Na₂Ca₂(CO₃)₃ is an insulator with an energy gap of 6.05 eV.

The accepted value for the energy gap of sodium antimonate is 3.6 eV.

With an energy gap of approximately 3.24 eV, NaBiMoWO₈ is a wide-gap material.

NaInS₂ possesses an energy gap of approximately 2.3 eV.